Reported measurements

In the laboratory, CaMg(CO3)2 (R-3) shows an elastic constant C12 of 71 GPa.